Values from experiment

[experimental] LaCrGe3 (P63/mmc): Magnetic entropy gained per mole of Cr on warming the ferromagnet from low temperature to its Curie temperature (85 K by specific heat), as a percentage of R ln 2: value = 56 % of R ln 2